UPd2Si2 has an energy gap of 0 eV. It is a metal. Fe2SiS4 has an energy gap of 1.54 eV. The valence and conduction bands of CdSiAs2 are separated by 1.55 eV. With an energy gap of approximately 1.83 eV, Ag2BaSiSe4 is a semiconductor. Ba3SiO's energy gap is about 0.62 eV. Ca2Si5N8 (E_g = 4.96 eV) is a wide-gap material.